Measured properties

[measured] Cs2TeCl6 (Fm-3m, powder): Indirect optical (Tauc) gap at a pressure of 19.6 GPa, down from 2.57 eV at 0.4 GPa: value = 2.24 eV